Experimental results

| composition | value [eV], measured |
|---|---|
| AlSb (F-43m, film): Bowing parameter c of the direct (Gamma) band gap of Al(1-x)In(x)Sb at room temperature, defined by Eg = linear interpolation - c*x*(1-x), so the gap lies below the straight line between AlSb and InSb. Fitted to layers with In fraction x = 0.48 to 1, with the end points fixed at 2.300 eV (AlSb direct gap) and 0.175 eV (InSb) | 0.32 |
| NiO (R-3m, film): Approximate energy, relative to the Fermi level (negative is below), of the occupied N 2p band that appears at the top of the NiO valence band when 12% of the O is replaced by N (faint at 6%) | -0.75 |
| BaTe (Fm-3m, 300 K): Approximate size of the abrupt drop in the lowest direct gap of BaTe when pressure turns the rock-salt (B1) structure into the CsCl-type (B2) one, at 300 K (positive means the gap falls) | 1 |
| GaN (P63mc): Formation energy of dissolved Be in GaN from the Arrhenius plot of its solid solubility at 1200-1400 degC, assuming one site per Ga atom (positive = costs energy); the authors assign it to octahedral interstitial Be, not to Be on a Ga site | 1.4 |